With a band gap of 2.24 eV, Mn0.5Cd0.5S is a semiconductor.

For CdHgC₄(SN)₄, the band gap is 3.27 eV.

How wide is the band gap in Zn0.33Cd0.67Se? It's 1.99 eV.

For ZnCd₄Te₅, E_g = 1.64 eV.

Cd(LuS₂)₂ is a semiconductor. Its band gap is 2.5 eV.

Take the band gap of Al₂CdSe₄ to be 2.95 eV.